Measured properties

Researchers measured Cu(OH)Cl (P21/c, by heat capacity) and found that its Néel temperature is 11 K. When Ba2NdMoO6 (C2/m, give or take 1) is measured, the Néel temperature is 15 K. When Ba2MgReO6 (Fm-3m, roughly, with canted moments, by AC magnetic susceptibility, on a single crystal) is measured, the Néel temperature is 18 K. Researchers measured Ba2FeBiS5 (Pnma, by neutron diffraction, on a powder) and found that its Néel temperature is 35 K.